Experiment gives CoH (Fm-3m, powder, 95 K) a unit cell of a = 3.71 Å.
Experiments find that Na2LiAlF6 (P21/c) has a unit cell of 10.6 Å³ per atom.
Experiment gives Ba3GaAs3 (Pnma, 200 K) a unit cell of a = 13.36 Å, b = 19.98 Å, c = 6.8 Å, 32.4 Å³ per atom.
Experiment gives Pb0.976Cd0.024Te (Fm-3m) a unit cell of a = 6.45 Å.
Experiment gives Ce2ClCN3 (Cmmm, 293 K) a unit cell of a = 13.34 Å, b = 9.53 Å, c = 3.94 Å.
Experiments find that Cd0.992Ni0.008S (P63mc, film) has a unit cell of a = 4.11 Å, c = 6.67 Å.
Experiment gives Na3TiP3NO9 (P213, 298 K) a unit cell of a = 9.5 Å, 12.6 Å³ per atom.
Experiments find that FeB (Pnma, polycrystal) has a unit cell of c = 4.04 Å.
Experiment gives Ag5Te2Cl (P21/c) a unit cell of 22.7 Å³ per atom.
Experiments find that Y2Si2O7 (P21/m) has a unit cell of a = 5.04 Å, b = 8.06 Å, c = 7.33 Å.
Experiments find that H8C5O4 (P21/c, 90 K) has a unit cell of 9.7 Å³ per atom.
Experiment gives Be2TlBO3F2 (R32, 293 K) a unit cell of a = 4.44 Å, c = 19.94 Å, 12.6 Å³ per atom.
Experiments find that LiHg (Pm-3m) has a unit cell of a = 3.29 Å, 17.9 Å³ per atom.
Experiments find that Na3Co2SbO6 (C2/m, powder) has a unit cell of a = 5.36 Å.
Experiment gives C4H11NO2 (P21/c, 200 K) a unit cell of b = 10.97 Å.
Experiments find that Ca(FeSb3)4 (Im-3, powder) has a unit cell of a = 9.16 Å.
Experiment gives TaRh3 (Pm-3m) a unit cell of a = 3.86 Å.
Experiments find that NdCrS3 (Pnma) has a unit cell of a = 7.69 Å, b = 3.77 Å, c = 13.06 Å.
Experiments find that TbMn6Sn6 (P6/mmm, powder, 295 K) has a unit cell of a = 5.53 Å, c = 9.02 Å.
Experiment gives LiMn2O4 (Fd-3m) a unit cell of a = 8.25 Å, 10.0 Å³ per atom.
Experiments find that Rb0.8Fe1.6SeS (I4/m, iron-vacancy-ordered 245 phase, 300 K) has a unit cell of a = 8.62 Å, c = 14.35 Å.
Experiment gives CaAl2O4 (P21/c) a unit cell of b = 8.1 Å.
Experiments find that NdNi4Ga (P6/mmm, powder, hexagonal CaCu5 type, 300 K) has a unit cell of a = 5 Å, c = 4.05 Å.
Experiments find that FeB12H4O24 (P21/c, 296 K) has a unit cell of 10.3 Å³ per atom.
Experiments find that Ti0.9333Al0.0667 (P63/mmc) has a unit cell of a = 2.94 Å, c = 4.68 Å.
Experiments find that Cs2CuF6 (Fm-3m) has a unit cell of a = 8.87 Å, 19.4 Å³ per atom.
Experiment gives NdTaO4 (C2/c) a unit cell of b = 11.23 Å.
Experiments find that MgO (Fm-3m) has a unit cell of a = 4.21 Å, 9.3 Å³ per atom.
Experiments find that Co2Mn1.1Al0.9 (Fm-3m) has a unit cell of a = 5.75 Å.
Experiment gives Ti2O3 (Pnma, powder) a unit cell of a = 7.82 Å, b = 2.85 Å, c = 8.12 Å.
Experiments find that Y2Mo2O7 (Fd-3m, powder, cubic pyrochlore) has a unit cell of a = 10.23 Å.
Experiment gives SrCoO3 (Pm-3m, cubic perovskite) a unit cell of a = 3.83 Å.